The band gap of K2TeI6 is 1.38 eV.

Bi2Te2S is known to have a band gap of about 0.22 eV.